Lu2Si2O7
Band gap: 7.15 eV

SmCo9Si4
Band gap: 0 eV

CePt2Si2
Band gap: 0 eV

Fe2SiS4
Band gap: 1.54 eV